- LuNiC2 (Amm2): melting point (measured) 1874 K